| Material | Eg (eV) |
|---|---|
| CsLiMoO₄ | 4.2 |
| Cs₂ZnGe₃S₈ | 3.32 |
| Cs3Bi2Br6.75Cl2.25 | 2.67 |
| Cs₂AgTlCl₆ | 1.96 |
| CsEuBr₃ | 2.9 |
| CsSnCl₃ | 2.8 |
| CsHfCuSe₃ | 1.2 |
| CsSmGeSe₄ | 2.2 |
| Cs | 0 |
| Cs3Sb0.96Bi1.04Cl9 | 2.83 |